BaHgSnSe₄ is known to have a bandgap of 1.98 eV.

BZO (BaZrO₃) is an insulator. Its bandgap is 5.3 eV.

Lithium barium fluoride is known to have a bandgap of 9.8 eV.

Au₅Ba is metallic, so its bandgap is 0 eV.

The accepted value for the bandgap of Ba₂AsSbSe₅ is approximately 1.43 eV.

Ba0.928Ca0.072Si2 is known to have a bandgap of about 1.17 eV.

The valence and conduction bands of Ba₃GeO are separated by around 0.58 eV.

Ba₂ScTaO₆ is known to have a bandgap of approximately 4.66 eV.

It takes 3.63 eV to lift an electron across the bandgap of Ba₃S(GeOS₃).

BaZr0.9999Bi0.0001O3 is characterized by a bandgap of 4.9 eV.